Table 6. Bandgap of some solids
Material	Eg (eV)
Yb(MnSb)2	0.4
NaSn0.5Mn0.5S2	0.7